Another example is Cs2SnCl2.35Br3.65, with a band gap of about 3.4 eV. CsPbBr2.4Cl0.6 exhibits a band gap of 2.41 eV. Consider DyOBr, which has a band gap of around 5.41 eV. AsSBr possesses a band gap of 2.5 eV. Zn₂NBr is characterized by a band gap of 3.28 eV. With a band gap of around 1.89 eV, BiSCl is a semiconductor. What is the band gap of Bi₇O₅F₁₁? It is around 4.05 eV. It takes around 1.75 eV to lift an electron across the band gap of Cs1.96K0.04AgBiBr6. Another example is BiOBr0.375I0.625, with a band gap of 1.76 eV. The valence and conduction bands of NaBiO₃ are separated by approximately 2.6 eV.